How wide is the band gap in SnS1.2Se0.8? It's 1.71 eV.

The conduction band of CsHgGdSe3 lies 2.54 eV above its valence band.

For YCuOSe, the band gap is 2.58 eV.

HfS1.6Se0.4's band gap is around 1.73 eV.

E_g(Cu2GeS2.4Se0.6) = 1.57 eV.

Cu2GeS1.2Se1.8 has a band gap of 1.26 eV.

Consider CuIn3Se5, which has a band gap of 1.21 eV.

BaZnSnSe4 exhibits a band gap of 1.88 eV.

Another example is Ba(CuSe)2, with a band gap of around 1.63 eV.

KTbSe4 exhibits a band gap of approximately 1.65 eV.